Experimental results

CuSe (P63/mmc, powder): Slope of the bulk modulus of CuSe with pressure, K0' = dK/dP at zero pressure (diamond-anvil compression, not biaxial strain); third-order Birch-Murnaghan fit to room-temperature data up to 52 GPa, uncertainty 0.5; positive means it stiffens under compression | lab-measured | value 4.1 GPa per GPa
AlH3 (R-3c, powder, 295 K): Pressure derivative of the bulk modulus, dK/dP at zero pressure (positive: stiffens on compression), from a third-order Birch-Murnaghan fit of volume against pressure up to about 50 GPa at room temperature | lab-measured | value 3.6 GPa per GPa